Measured properties

By experiment, one obtains for Li6B4O9 (P21/c, 293 K) a unit cell of 9.33 Å³ per atom.
Measurements on UAl4Co (P-62m, 293 K) yield a unit cell of a = 9.161 Å, c = 4.114 Å, 16.61 Å³ per atom.
By experiment, one obtains for YTiO3 (Pnma, 127 K) a unit cell of a = 5.69 Å, b = 7.583 Å, c = 5.318 Å, 11.47 Å³ per atom.
Measurements on H12C5INO (P21/c, 173 K) yield a unit cell of 9.55 Å³ per atom.
Measurements on Er2B2Cl2O5 (Pbam) yield a unit cell of a = 10.048 Å, b = 14.896 Å, c = 5.249 Å, 17.85 Å³ per atom.
Measurements on Sr8Mn3N9 (P21/c, 293 K) yield a unit cell of 18.43 Å³ per atom.
Measurements on CeRu4Sb12 (Im-3) yield a unit cell of a = 9.266 Å.
Measurements on RbIO2F2 (Pca21) yield a unit cell of a = 8.567 Å.
By experiment, one obtains for Mn0.7Co0.3NiGe (P63/mmc) a unit cell of a = 4.067 Å, c = 5.289 Å.
Measurements on NaClO3 (P213) yield a unit cell of a = 6.58 Å, 14.24 Å³ per atom.
Measurements on Mg2Hg (Pnma) yield a unit cell of a = 6.219 Å, b = 4.617 Å, c = 8.799 Å, 21.05 Å³ per atom.
By experiment, one obtains for CaCO3 (R-3c, 298 K) a unit cell of a = 4.992 Å, c = 17.088 Å, 12.29 Å³ per atom.
Measurements on Ce15.7Ta0.6Co67.8Cu15.9 (P6/mmm, CaCu5-type hexagonal) yield a unit cell of a = 4.943 Å, c = 4.032 Å.
By experiment, one obtains for OsP2 (Pnnm, 120 K) a unit cell of a = 5.084 Å, b = 5.874 Å, c = 2.904 Å.
By experiment, one obtains for HfO2 (P21/c) a unit cell of 11.53 Å³ per atom.
By experiment, one obtains for Ni2B (I4/mcm) a unit cell of a = 4.98 Å, c = 4.236 Å, 8.75 Å³ per atom.